CaIrO3 (Cmcm, powder): Lattice constant c (Cmcm) under 5.40 GPa at room temperature, down from 7.3021 Å at zero pressure by measurement -> value 7.2496 A
LaNiO2 (P4/mmm): Lattice constant a under a hydrostatic pressure of 12 GPa (down from 3.9619 A at 0.3 GPa) by measurement -> value 3.8953 A
Cr (Im-3m, powder, 295 K): Cubic lattice constant of Cr at room temperature under a quasi-hydrostatic pressure of 131.39 GPa, the highest reached, where it is still bcc (down from 2.886 A at zero pressure) by measurement -> value 2.59 A
CuWO4 (P-1, powder, pressure; setting, 295 K): Lattice constant b of triclinic CuWO4 compressed to 0.7 GPa (5.845 A at ambient pressure; setting with a about 4.7, b about 5.8 and c about 4.9 A) by measurement -> value 5.827 A
SiO2 (P41212): Lattice constant c of alpha-cristobalite at 1.05 GPa hydrostatic pressure, shortened from 6.9223 A at ambient pressure by measurement -> value 6.7163 A
BaTiO3 (P4mm, film): Repeat period along the growth direction of a (001) superlattice of 6 unit cells of BaTiO3 and 6 of SrTiO3 (12 perovskite cells in all), coherently strained to SrTiO3; uncertainty 0.1 A by measurement -> value 48.2 A
AlPO4 (P3221, powder): Lattice constant b of AlPO4 in its orthorhombic low-cristobalite form (C2221), instead of berlinite (P3221) by measurement -> value 7.096 A
Mg (P63/mmc, powder, 300 K): Lattice constant a of hcp Mg under a pressure of 17.65 GPa at 300 K (about 3.20 A at zero pressure) by measurement -> value 2.922 A
SnO2 (P42/mnm, film): Lattice constant c, by X-ray diffraction, of a nanocrystalline Br-doped SnO2 film with about 1-2% Br at its surface by XPS, above the 3.170 A of the undoped film by measurement -> value 3.207 A
In3S4 (Fd-3m, film): Mean V-S bond length around V substituting for In (assigned to the 6-fold site) in cubic spinel α-In2S3 (In-deficient In3S4) with 1.9 at.% V of all atoms; the host's 6-fold In-S bond is about 2.64 Å by measurement -> value 2.495 A
Bi2TeSe2 (R-3m, powder): Lattice constant a (hexagonal axes) of rhombohedral Bi2Se2Te compressed to 1.8 GPa by measurement -> value 4.1779 A
LaRhO3 (Pnma, film, 12 nm): Out-of-plane pseudocubic lattice parameter with 50% of La replaced by Sr, in a film clamped in plane to SrTiO3 (3.905 A); up from 3.98 A in undoped LaRhO3 by measurement -> value 4 A
GeRh (Pnma, polycrystal): Cubic lattice constant a of RhGe after the change from Pnma to the metastable B20 (FeSi-type, P2_13) structure, at room temperature and ambient pressure by measurement -> value 4.8595 A
Y (Im-3m): Lattice constant b (the short axis) of the Fddd phase of yttrium (oF16, 16 atoms per cell), measured under 123 GPa by measurement -> value 2.762 A
ZnGeN2 (Pna21, powder): Short in-plane orthorhombic lattice constant (a in standard Pna21) of ZnGeN2 with mostly disordered Zn and Ge, grown at 758 C; disorder lengthens it from 5.462 A in fully ordered material grown at 914 C by measurement -> value 5.523 A
AlNi (Pm-3m, polycrystal, 295 K): Ti–Al second-neighbour distance (±0.03 Å, 6 neighbours) around Ti in B2 NiAl with 8.91 at.% Ti (Al47.46Ni43.63Ti8.91), with Ti found on the Al sublattice, not the Ni one by measurement -> value 2.88 A
LaNiO3 (R-3c, powder, 300 K): Average (Ni,Co)-O bond length at room temperature with 50% of the Ni replaced by Co, up from 1.9319 A in undoped LaNiO3 and the longest in the series by measurement -> value 1.9391 A
TiO2 (P42/mnm, polycrystal): Lattice constant c of undoped rutile, from which rutile with a nominal 6% of Ti replaced by Li showed no significant change by measurement -> value 2.9586 A
B (R-3m, 293 K): Length of the two-centre B1-B1 bond between icosahedra in alpha-boron under a quasi-hydrostatic pressure of 59 GPa at 293 K, shortened from 1.6541 A at 5.7 GPa by measurement -> value 1.5564 A
CoTe2 (Pnnm): Lattice constant c (one-layer repeat) of bulk CoTe2 in the octahedral 1T structure (CdI2 type, P-3m1) instead of the Pnnm marcasite structure; absolute value, not a difference by measurement -> value 5.417 A
Ce (Fm-3m): Lattice constant c of orthorhombic Cmcm (alpha-uranium type) alpha'-Ce at 7.5 GPa and room temperature by measurement -> value 5.1603 A
BaTiO3 (P63/mmc, 6-layer polytype, powder): Shorter Fe-O bond length (to the corner-sharing oxygens) of Fe3+ on the face-sharing Ti(2) site in 6H BaTiO3 with 10% of Ti replaced by Fe, annealed at 1500 C by measurement -> value 1.89 A
Zr (P63/mmc, along c, 298 K): Lattice constant c of hcp Zr compressed to a pressure of 5.34 GPa at 298 K, down from 5.146 A at zero pressure by measurement -> value 5.061 A
Hg3AsS4Cl (P63mc, 293 K): Shortest Hg-Br distance with every Cl replaced by Br (isostructural Hg3AsS4Br), against 2.968 A for Hg-Cl in Hg3AsS4Cl by measurement -> value 3.029 A